Band gap
- Ba8Si46: 0 eV
- BaO3Os: 0 eV
- BaPb0.75Bi0.25O3: 0 eV
- BaCu2Ge0.3Sn0.7Se4: 1.57 eV
- BaIrO3: 0.15 eV
- BaSe: 3.7 eV
- BaZr0.96Fe0.04O3: 3.4 eV
- BaBiTe3: 0.26 eV
- Ba3FeS4Cl: 1.65 eV
- Ba8Sn4S15: 2.31 eV